Values from experiment

LaCrGe3 (P63/mmc): Magnetic entropy gained per mole of Cr on warming the ferromagnet from low temperature to its Curie temperature (85 K by specific heat), as a percentage of R ln 2 by measurement -> value 56 % of R ln 2